| Compound | $E_g$ (eV) |
|---|---|
| Li2MgSnSe4 | 2.62 |
| NbSn2 | 0 |
| K2ZnSn2Se6 | 1.71 |
| Si0.068Ge0.916Sn0.016 | 0.71 |
| Mg2SnS4 | 2.05 |
| LiLa3SnS7 | 2.4 |